MoB is a metal (Eg = 0 eV).

Take the band gap of Ba2B5O9Cl to be around 6.56 eV.

The band gap of Fe2B is 0 eV, as it is metallic.

For B4NdRh4, the band gap is zero.

B (β-rhombohedral) has a 1.56 eV band gap.

How wide is the band gap in KZn2BO3Cl2? It's 6.39 eV.

EuAu5 has a band gap of 0 eV. It is a metal.

AgTe4Au is a metallic conductor, and has no band gap.

U3Au3Sn4 is a metallic conductor, and has no band gap.

AlAu4 is a metal, with no band gap.